Task: give the experimental result for TmNiAl4Ge2 (R-3m, polycrystal).
Answer: unit cell a = 4.07 Å, c = 30.68 Å

Q: What unit cell has been measured for KV2H5C3N2O2F6 (P2221, 93 K)?
A: a = 3.86 Å, b = 6.48 Å, c = 20.05 Å, 11.9 Å³ per atom.

Q: What unit cell has been measured for La0.2Sr0.8MnO3 (Pm-3m, ceramic, cubic perovskite, 300 K)?
A: a = 3.83 Å.

Q: What unit cell has been measured for PH3O4 (P212121, 295 K)?
A: a = 4.58 Å, b = 8.41 Å, c = 14.24 Å, 8.6 Å³ per atom.

Q: What unit cell has been measured for BaNiSn3 (I4mm)?
A: c = 10.93 Å.

Task: give the experimental result for CaH12C6S2N4O9 (P-1, 298 K).
Answer: unit cell 10.0 Å³ per atom

Task: give the experimental result for YbCoO3 (Pnma).
Answer: unit cell a = 5.41 Å, b = 7.31 Å, c = 5.09 Å, 10.1 Å³ per atom

Q: What unit cell has been measured for Sr2Nd(FeO3)3 (C2/c, 295 K)?
A: b = 5.48 Å.

Q: What unit cell has been measured for KMnAgSe2 (I4/mmm)?
A: c = 13.94 Å.

Task: give the experimental result for Sr2H3I (P-3m1).
Answer: unit cell a = 4.26 Å, c = 7.75 Å

Task: give the experimental result for H15C6SN3O (P21/c, 100 K).
Answer: unit cell 8.9 Å³ per atom

Q: What unit cell has been measured for Sr2GdRuO6 (P21/c, powder, 295 K)?
A: a = 5.81 Å, b = 5.82 Å.

Task: give the experimental result for CuH8C4Br2N2O4 (C2/c, 150 K).
Answer: unit cell 11.3 Å³ per atom

Task: give the experimental result for CoCu2SnS4 (I-42m).
Answer: unit cell a = 5.4 Å, c = 10.79 Å, 19.6 Å³ per atom

Q: What unit cell has been measured for CsFe(MoO4)2 (P-3m1)?
A: a = 5.61 Å, c = 8.01 Å.

Q: What unit cell has been measured for K0.35Na0.65NbO3 (Pm, 300 K)?
A: a = 7.98 Å.

Task: give the experimental result for CuN4H6O5 (C2/c, 293 K).
Answer: unit cell 10.9 Å³ per atom

Task: give the experimental result for H5C5NO3 (P21/c, 120 K).
Answer: unit cell 9.8 Å³ per atom

Task: give the experimental result for C7H10ClN3O2 (P-1, 293 K).
Answer: unit cell 9.8 Å³ per atom

Q: What unit cell has been measured for MoTe2 (Pmn21, orthorhombic Td, Pmn2_1 setting, 12 K)?
A: a = 3.46 Å, b = 6.32 Å, c = 13.88 Å.

Task: give the experimental result for UCu4.25Al7.75 (I4/mmm, 1.6 K).
Answer: unit cell a = 8.75 Å, c = 5.1 Å

Q: What unit cell has been measured for C10H18 (P21/c, powder, 100 K)?
A: b = 10.47 Å.

Q: What unit cell has been measured for FeH8Cl2O4 (P21/c)?
A: 11.2 Å³ per atom.

Q: What unit cell has been measured for InAs (F-43m)?
A: a = 6.06 Å, 27.8 Å³ per atom.

Task: give the experimental result for CdGa2Se4 (I-4).
Answer: unit cell a = 5.74 Å, c = 10.76 Å

Q: What unit cell has been measured for SrCeN2 (R-3m)?
A: a = 3.62 Å, c = 17.96 Å, 17.0 Å³ per atom.

Task: give the experimental result for C5H5N2 (P21212, 300 K).
Answer: unit cell a = 7 Å, b = 16.85 Å, c = 3.9 Å, 9.6 Å³ per atom

Task: give the experimental result for Sr2VO4 (I4/mmm).
Answer: unit cell a = 3.84 Å, c = 12.57 Å

Q: What unit cell has been measured for Mg2Co12As7 (Pnma)?
A: a = 12.1 Å, b = 3.67 Å, c = 24.93 Å, 13.2 Å³ per atom.

Q: What unit cell has been measured for C10H8 (P21/c, 295 K)?
A: a = 8.15 Å, b = 6 Å, c = 8.29 Å.

Q: What unit cell has been measured for SbSeI (Pnma, nanostructure)?
A: b = 4.15 Å.

Task: give the experimental result for Sr8Ga7 (P213).
Answer: unit cell a = 12.48 Å, 32.4 Å³ per atom